Take the gap of CsBe2BO3F2 to be 8.23 eV.

For Cs2In2Cl6, E_g = 3.0 eV.

Cs2SnI2Cl2 is known to have a gap of 2.62 eV.

The gap of Cs(SbS2)2 is approximately 2.05 eV.

CsGaS3 is known to have a gap of 2.78 eV.

The conduction band of Cs5P5Se12 lies about 2.17 eV above its valence band.

CsPb2Br5 is characterized by a gap of 3.4 eV.

Another example is CsGaSnS4, with a gap of 3.02 eV.

Cs2NaVCl6 (E_g = 2.64 eV) is a semiconductor.

Cs2SnI3.18Br2.82 has a gap of 1.52 eV.